LaBiSSeO exhibits a band gap of about 0.5 eV.

LaAg is a metal (E_g = 0 eV).

The valence and conduction bands of LaTaON2 are separated by about 2.0 eV.

LaCuSb2 is a metal (E_g = 0 eV).

LaRu2P2 is a metallic conductor, and has no band gap.

La3Pd4Ge4 is a metal (E_g = 0 eV).